Ba2As2Se5 exhibits a band gap of 1.45 eV. Ba0.35Sr0.65Si2 has a 1.15 eV band gap. Ba2YInSe5 possesses a band gap of 2.31 eV. Li2BaSiSe4 is a semiconductor. Its band gap is around 2.47 eV. BaZr0.999Bi0.001O3 exhibits a band gap of 4.9 eV. The accepted value for the band gap of BaHf0.64Zr0.36S3 is 1.96 eV.